Values from experiment

In the laboratory, YCrO3 (Pnma, powder) shows a bulk modulus of 208.4 GPa.

In the laboratory, Ca(HO)2 (P-3m1, powder) shows a bulk modulus of 37.8 GPa.

In the laboratory, Co(IO3)2 (P21, powder) shows a bulk modulus of 29.8 GPa.

In the laboratory, BaSnO3 (Pm-3m, powder, cubic perovskite) shows a bulk modulus of 178 GPa.

According to lab measurements, BaSO4 (Pnma, powder, barite-type orthorhombic) has a bulk modulus of 58.5 GPa.

According to lab measurements, ZnO (Fm-3m, polycrystal, 300 K) has a bulk modulus of 177 GPa.

In the laboratory, Fe3C (Pnma, powder, orthorhombic cementite, ferromagnetic, 300 K) shows a bulk modulus of 175 GPa.

In the laboratory, YAlO3 (Pnma) shows a bulk modulus of 192 GPa.

According to lab measurements, Cr2SiO4 (Fddd) has a bulk modulus of 94.7 GPa.

According to lab measurements, ZnSnSb2 (I-42d, polycrystal) has a bulk modulus of 52.6 GPa.

According to lab measurements, ErVO4 (I41/amd) has a bulk modulus of 136 GPa.

According to lab measurements, MoB2 (R-3m, powder) has a bulk modulus of 296 GPa.

According to lab measurements, MgSiO3 (Pnma, powder, perovskite, 300 K) has a bulk modulus of 259.6 GPa.

According to lab measurements, MnP (Pnma, MnP-type orthorhombic) has a bulk modulus of 116 GPa.

According to lab measurements, Al4Bi2O9 (Pbam, powder) has a bulk modulus of 122 GPa.

According to lab measurements, Ti3Si0.5Ge0.5C2 (P63/mmc, 300 K) has a bulk modulus of 169 GPa.